Table 5. Band gap of some solids
Material	Eg (eV)
RbTiPO₅	3.35
HfRuP	0
GaAs0.4P0.6	2.1
TlErP₂Se₆	2.13
Cd₂P₂Se₆	2.28
NH₄H₂PO₄	6.8